LaBS₃ (E_g = 3.18 eV) is a wide-gap material. Li₄CdSn₂S₇ has a 2.59 eV bandgap. It takes 2.1 eV to lift an electron across the bandgap of GdScS₃. The bandgap of BaSF is 2.7 eV. It takes around 2.95 eV to lift an electron across the bandgap of KThCuS₃. K₃Cu₃Th₂S₇ is a semiconductor whose bandgap is 2.49 eV. What is the bandgap of RuS₂? It is about 1.3 eV. PbGa₄S₇ has a 3.08 eV bandgap. Another example is Yb₂S₃, with a bandgap of about 2.38 eV. The conduction band of CeYbS₃ lies approximately 1.3 eV above its valence band.